Mg2Ge0.2Si0.8 is known to have a band gap of around 0.79 eV. For Ba₃Zn₆(TeO₆)(Si₂O₇)₂, the band gap is 4.4 eV.